The band gap is 2.7 eV for HgIBr, 1.65 eV for CsHgSbSe3, 2.37 eV for HgI, 0.16 eV for Cd0.2595Hg0.7405Te, 2.13 eV for HgI2 (tetragonal), 1.68 eV for HgSb4S8, 0 eV for KHg, 1.26 eV for Tl2SnHgSe4, 2.0 eV for HgIn2S4 and 1.45 eV for HgIn2Se4.